The accepted value for the forbidden gap of Sr₂Ta₂O₇ is 4.6 eV. How wide is the forbidden gap in LiNb0.3Ta0.7O3? It's 4.09 eV. Ta₃Pd₃Te₁₄ is a metal ($E_g$ = 0 eV). What is the forbidden gap of TaSi₂? It has none, as it is a metal. The conduction band of K₃Ta₃B₂O₁₂ lies 4.0 eV above its valence band. TaFe₂ has no forbidden gap: it is a metal.